Laboratory data

formula, source, value [at.% Ag]
"Al (Fm-3m, 298 K): Highest Ag content tested in solid solution in fcc Al, up to which the cubic lattice spacing at 25 °C shows no measurable change from that of pure Al (alloys with 2.7 and 6.0 at.% Ag agree with pure Al to about 0.0001 Å)", experimental, 6